{"formula": "BaF2 (Fm-3m, nanostructure): Approximate Ca fraction x at which the lattice parameter of Ba1-xCaxF2 lies furthest above Vegard's law (the deviation is positive)", "source": "lab-measured", "value [Ca fraction of cation sites]": 0.35}